CaNbO₂N and CaMg₂N₂ have band gaps of 2.0 and 3.2 eV, respectively. ScCuCa0.05O2 possesses a band gap of around 3.93 eV. CaIrO₃ is a narrow-gap material whose band gap is 0.34 eV. The band gap in Ca₂Nb₂O₇ amounts to around 4.3 eV. Ca₄Bi₆O₁₃ is a semiconductor whose band gap is 2.82 eV.